The band gap is 0 eV for Mn2Al3, 2.1 eV for MnCdTe2, 1.75 eV for manganese pyrovanadate (Mn2V2O7) and 0.17 eV for Mn(BiTe2)2.